| composition | unit cell, experimental |
|---|---|
| Ge0.98Ti0.02Te (R3m, 295 K) | a = 4.17 Å, c = 10.65 Å |
| Sr2PdO3 (Immm) | a = 3.54 Å, b = 3.98 Å, c = 12.85 Å, 15.1 Å³ per atom |
| Ca0.95La0.05Ti0.95Al0.05SiO5 (C2/c) | c = 7.03 Å |
| Pb0.986Cd0.014Te (Fm-3m, rock salt) | a = 6.46 Å |
| Te (P3121) | a = 4.46 Å, c = 5.92 Å, 33.9 Å³ per atom |
| Ho4Ga21Ni10 (C2/m) | 15.1 Å³ per atom |
| Sm4Au2O9 (Pbcn) | a = 11.87 Å, b = 6.04 Å, c = 11.85 Å, 14.1 Å³ per atom |
| NbH6C2SeCl5 (Cmc21, 120 K) | a = 8 Å, b = 11.92 Å, c = 10.8 Å, 17.2 Å³ per atom |
| Tl2Pd (I4/mcm) | a = 6.71 Å, c = 5.75 Å, 21.6 Å³ per atom |
| CaFe4As3 (Pnma, 293 K) | a = 11.9 Å, b = 3.74 Å, c = 11.61 Å, 16.2 Å³ per atom |
| Al4.4Ti19.1Zr21.9Pd17.9Cu19.8Ni16.9 (Im-3m, bcc solid solution) | a = 3.1 Å |
| Pb2S(O2F)2 (C2/c) | b = 4.44 Å |
| KAs2HO6 (P21/c, 293 K) | 13.3 Å³ per atom |
| TiGe1.932Al0.068 (Fddd) | a = 8.62 Å, b = 5.04 Å, c = 8.8 Å |
| VInSe2O8 (Pm, 200 K) | 13.9 Å³ per atom |
| AgAsPbS3 (P21/c) | a = 5.99 Å |
| C11H15O3 (P21/c, 100 K) | 8.8 Å³ per atom |
| B5H12C3NO10 (P-1, 120 K) | 9.1 Å³ per atom |
| NaZn(HO)3 (P42bc) | a = 10.83 Å, c = 5.33 Å |
| Ca1.001Mg0.987Fe0.010Mn0.002C2O6 (R-3) | a = 4.81 Å, c = 16.01 Å |
| Pr7O12 (R-3) | a = 10.28 Å, c = 9.61 Å, 15.4 Å³ per atom |
| NaCN (Pmmn, powder, 5 K) | a = 3.62 Å, b = 5.45 Å, c = 4.82 Å |
| Rb6CdO4 (P63mc, powder) | a = 9.07 Å |
| Nd3GdAl4O12 (Pnma, 295 K) | b = 7.48 Å |
| Dy5Ni2In4 (Pbam) | c = 3.6 Å |
| Zr2Fe12P7 (P-6) | a = 9 Å, c = 3.59 Å, 12.0 Å³ per atom |
| FeTe0.92 (P4/nmm) | a = 3.82 Å, c = 6.29 Å |
| CuBiPdSe3 (P212121) | a = 5.01 Å, b = 7.99 Å, c = 13.6 Å, 22.7 Å³ per atom |
| Na2In2GeS6 (Cc, 293 K) | a = 12.17 Å, b = 7.82 Å, c = 12.24 Å |
| C6H9P2O6N2Br (P-1, 100 K) | 11.0 Å³ per atom |
| Tb5Pd2In4 (Pbam, polycrystal, 295 K) | a = 8 Å, b = 18.16 Å |
| TbNi3Ga2 (P6/mmm, 1.5 K) | a = 8.7 Å, c = 4.12 Å |